Take the band gap of CeVO₄ to be around 1.8 eV. The valence and conduction bands of NdCuTeO are separated by approximately 2.26 eV. SrBi₂Nb₂O₉ is known to have a band gap of approximately 3.43 eV. KH₃(SeO₃)₂ is characterized by a band gap of around 4.88 eV. It takes 6.97 eV to lift an electron across the band gap of Ba₂Mg(BO₂)₆. What is the band gap of LuPO₄? It is approximately 8.27 eV.